Bismuth trisulfide (Bi₂S₃) has a 1.3 eV bandgap.

For Ba₃Zr₂S₇, Eg = 1.28 eV.

The valence and conduction bands of Ba₃In₂Cu₂S₂O₅ are separated by around 1.77 eV.

Sm₂Ti₂S₂O₅ is a semiconductor with a bandgap of 2.0 eV.

AgBi(PS₃)₂ exhibits a bandgap of 1.7 eV.

The bandgap in gallium(II) sulfide amounts to about 2.5 eV.